Take the forbidden gap of SnP2S6 to be around 2.3 eV. Going from boron monophosphide (BP) to BiPO4 (P21/c), the forbidden gap rises from 2.0 eV to 3.85 eV. The valence and conduction bands of boron thiophosphate (BPS4) are separated by about 3.3 eV. The forbidden gap of MoNiP is 0 eV, as it is metallic. NaSnP has a forbidden gap of around 0.95 eV.